LaCrGe3 (P63/mmc, powder, 20 K): Ordered moment per Cr atom in the collinear ferromagnetic state (moments along c) at 20 K by measurement -> value 1.24 muB per Cr
CrO2 (P42/mnm, film, 100 nm, (100) face, 300 K): Room-temperature (300 K, not ground-state) saturation moment per Cr of a 100 nm CrO2(100) film on TiO2, scaled to an assumed 2.0 muB at 10 K. It is higher than the 1.11 muB of a 25 nm film; the authors attribute the fall on thinning to greater substrate strain by measurement -> value 1.43 muB per Cr